With a band gap of about 0.81 eV, C28H20F4N6 is a semiconductor. CaC6 is a metal, with no band gap. CeC2 has no band gap: it is a metal. C4H4N6O5 is known to have a band gap of 2.45 eV. The band gap of B4C is 2.09 eV. Th2C3 is a metallic conductor, and has no band gap. Rb2HC3N3O3's band gap is 4.96 eV. C (diamond) is an insulator with a band gap of about 5.47 eV. MnCN2 is a wide-gap material whose band gap is about 3.4 eV. C24H26N2O2S2 is a semiconductor whose band gap is 2.74 eV.